- CoSb3 (Im-3, 293 K): Pressure at which, on compression in neon at room temperature, the isostructural self-insertion (framework Sb atoms moving into the empty 2a cages) begins in a bulk crystal, seen as the onset of Bragg peak broadening: value (lab-measured) 32.4 GPa
- Pb (Fm-3m, powder, fcc (cF4) to hcp (hP2), 300 K): cF4 to hP2 transition, approximate: value (lab-measured) 14 GPa
- C (Fd-3m): Interlayer shear constant C44 of carbon as hexagonal graphite (layered sp2, P63/mmc) instead of cubic diamond, at room temperature. This is graphite's own value, not a difference: value (lab-measured) 4.95 GPa
- WS2 (P63/mmc, powder): Zero-pressure bulk modulus K0 = -V dP/dV of bulk 2H-WS2, the measured resistance of its cell volume to compression under pressure (ambient cell volume 107.45 cubic angstrom): value (lab-measured) 63 GPa
- W (Im-3m, film): Longitudinal-wave elastic constant (density times squared longitudinal sound velocity, through the film thickness) of polycrystalline tungsten in the A15 (beta-W, Pm-3n) structure; 10% lower than the 496 GPa of a bcc film in the same study: value (lab-measured) 446 GPa
- TiClO (Pmmn, powder, 300 K): Inverse linear compressibility -dp/dln(b) of the in-plane b axis of TiOCl (3.37 A, along the Ti chains) under hydrostatic pressure, not biaxial strain; zero-pressure value from a fit up to 8 GPa at 300 K, uncertainty 7 GPa; positive means the axis shortens under pressure: value (lab-measured) 145 GPa
- CuSbS2 (Pnma, along b): Axial modulus K0b for the shortening of the b axis (3.80 A) of Pnma CuSbS2 under hydrostatic pressure up to 10.7 GPa, from a second-order Birch-Murnaghan fit (volume-like convention: linear compressibility is 1/(3 K0b)): value (lab-measured) 76 GPa
- ZnF2 (P42/mnm, powder, CaCl2-type to HP-PdF2-type, 300 K): CaCl2-type (Pnnm) to HP-PdF2-type (Pa-3), onset on compression: value (lab-measured) 10.4 GPa